Energy gap
- BiSeBr: 1.5 eV
- SiSe₂: 2.4 eV
- Tl₂GeSe₃: 1.7 eV
- AgAlSe₂: 2.55 eV
- K₂Cu₂Sn₂Se₆: 1.04 eV
- CuGaSe0.75Te1.25: 1.44 eV